CuAlGaO4 has a 1.87 eV energy gap. Cu2.05Mn0.98Sn0.99Se4 is a semiconductor whose energy gap is 1.21 eV. With an energy gap of approximately 2.2 eV, CuPS3 is a semiconductor. The energy gap of CuTlTe2 is around 0.9 eV. E_g(CuHgSCl) = 1.52 eV. YbInCu4 is a metal (E_g = 0 eV). The conduction band of Ba3ScInO5Cu2S2 lies approximately 2.41 eV above its valence band. Eu2CuO4 is characterized by an energy gap of around 1.7 eV. Ba3Sc2Cu2S2O5 (E_g = 3.27 eV) is a wide-gap material. Cs2SnCl4.86Br1.14 possesses an energy gap of about 4.03 eV.